RbOs2O6 is a metal, with no band gap.

Ba2CoO2Ag2Se2's band gap is 1.49 eV.

Strontium yttrium niobate is characterized by a band gap of about 3.9 eV.

Cerium(IV) oxide (CeO2) possesses a band gap of 3.2 eV.

LaSbSe2O has a band gap of 1.0 eV.

Yttrium niobate ($E_g$ = 4.4 eV) is a wide-gap material.

The conduction band of YTiO3 lies about 1.0 eV above its valence band.

Going from lithium iridate to CsHf0.5W1.5O6, the band gap rises from 0.34 eV to 3.5 eV.

The accepted value for the band gap of Te2P2O9 is about 4.3 eV.